Table 3. Bandgap of some solids
Material	Eg (eV)
BaNbO(IO₃)₅	3.64
germanium(II) iodide	2.59
Hg₃AsSe₄I	2.13
(TaSe₄)₂I	0.26
thallium selenoiodide (Tl₆SeI₄)	1.86
thallium lead triiodide	2.3
elemental iodine	1.3
Tl₄CdI₆	2.8
bismuth(III) iodide	1.7
rubidium hexaiodotellurate(IV) (Rb₂TeI₆)	1.43